VB2 is a metal, with no band gap. The band gap of Te2V2O9 is around 2.0 eV.